What is the band gap of CsZnDyTe3? It is 2.12 eV.

Cd0.9432Zn0.0568Te possesses a band gap of approximately 1.55 eV.

ZnAl2Se4 has a band gap of 3.5 eV.

Zn2GeO4 is characterized by a band gap of 4.68 eV.

The band gap of CsZnHoTe3 is approximately 2.12 eV.

KZn2BO3Br2 possesses a band gap of 5.93 eV.

ZnLa2Se4 is characterized by a band gap of 1.86 eV.

BaZn(TeO3)Cl2 is a wide-gap material. Its band gap is about 4.48 eV.

For Pb3Yb, the band gap is zero.

YbPd2Sn has a band gap of 0 eV. It is a metal.